For Cu2CdGeS1.6Se2.4, $E_g$ = 1.61 eV. With a band gap of approximately 1.32 eV, BiSeI is a semiconductor. KHfCuSe3 is a semiconductor. Its band gap is around 1.3 eV. Take the band gap of Ga0.997B0.003Se to be 1.96 eV. Hf2Se3S is characterized by a band gap of around 1.35 eV. With a band gap of approximately 2.4 eV, SiSe2 is a semiconductor.